Gap
- Tb4O4Se3: 1.38 eV
- Eu3Ag2Ge2Se8: 2.0 eV
- FeSe2: 0.9 eV
- Li2MnSnSe4: 2.03 eV